E_g(CuAlBr2Cl2) = 4.39 eV.

Another example is CsPbBr0.6Cl2.4, with a gap of 2.79 eV.

Hg3AsS4Br is a semiconductor. Its gap is 2.43 eV.

For Rb3Bi2Br9, E_g = 2.62 eV.